For NbBe2, the band gap is zero. AlNb2 is a metal (E_g = 0 eV). Rb7NbAs4 is a semiconductor whose band gap is 1.8 eV. NbMo6S8 is a metallic conductor, and has no band gap. NiNb2O6 is known to have a band gap of approximately 2.2 eV. NbC0.5 is a metal (E_g = 0 eV).